Experimental results

## Mg2SiO4 (Fd-3m, polycrystal, 298 K): Lattice thermal conductivity of iron-bearing ringwoodite at room temperature under 20 GPa of hydrostatic compression (not uniaxial stress), up from 4.84 W/(m K) at 1 atm; both values are from the authors' fit to measurements at 0-25 GPa, taken to zero water content
Experimental results
value: 12.4 W/(m K)

## Si (Fd-3m, 295 K): Lower end of the band (115-130 W/(m K)) of room-temperature thermal conductivities of diamond-cubic Si compressed from above 1 GPa up to the transition near 11 GPa, with no discernible pressure dependence within the band (146 W/(m K) at 0 GPa with the largest laser spot; the scatter is comparable to the spot-size effect)
Experimental results
value: 115 W/(m K)

## AlN (P63mc, film, along c, 300 K): Cross-plane (along [0001]) thermal conductivity at 300 K of a 50-period GaN/AlN superlattice with nominal layers of 12 nm GaN and 12 nm AlN; interfaces are strongly interdiffused (XRD fit: 13.88 nm GaN, 3.99 nm AlN, 8.68 nm graded AlGaN)
Experimental results
value: 8.2 W/(m K)

## CaF2 (Fm-3m, 295 K): Thermal conductivity at room temperature under 1.0 GPa of hydrostatic pressure, the top of the measured range (0.1 to 1.0 GPa), having risen from 9.7 W/(m K) at the low-pressure end
Experimental results
value: 10.9 W/(m K)